According to lab measurements, Sr2NiMoO6 (I4/m, nanostructure, optical absorption) has a band gap of 2.1 eV.
According to lab measurements, AgGaSe2 (I-42d, optical absorption edge) has a band gap of 1.7 eV.
In the laboratory, GaSb0.904Bi0.096 (F-43m, zinc blende, photoluminescence) shows a band gap of 0.41 eV.
In the laboratory, TlSe (I4/mcm, indirect optical edge, in the basal plane) shows a band gap of 0.68 eV.